CeYbS₃ is a semiconductor whose band gap is around 1.3 eV.

BaCeCuS₃ has a band gap of 1.8 eV.